The bandgap in Bi2Pd(SeO3)4 amounts to about 2.06 eV. Silicon diselenide (SiSe2) is characterized by a bandgap of approximately 2.4 eV. The bandgap is 2.55 eV in CsAgPSe3, against 1.1 eV in AgIn5Se8. The valence and conduction bands of Ga2.25As0.75Se2.25 are separated by about 1.7 eV. Rb2CdP2Se6 exhibits a bandgap of 2.58 eV.